How wide is the band gap in CdAg2(PS3)2? It's approximately 2.49 eV. The conduction band of Pb2As2S5 lies 1.64 eV above its valence band. E_g(Sr2SnS5) = 2.38 eV. The band gap of KCuLa2S6 is approximately 2.4 eV.